Laboratory data

compound, source, value [1e-6 per atm]
"Cu (Fm-3m, 273 K): Fractional decrease of copper's resistivity per atmosphere of hydrostatic pressure, -(1/rho)(d rho/dp), at 0 degC; positive means that the resistivity falls under pressure. Corrected for the wire's change of dimensions", experimental, 2.2